Table 3. Bandgap of some solids
Material	Eg (eV)
ZnCd2Se3	1.99
Zn0.97Cd0.03Se	2.66